According to lab measurements, Ni3Sn4 (C2/m, polycrystal, 295 K) has a resistivity of 28.5 μΩ cm.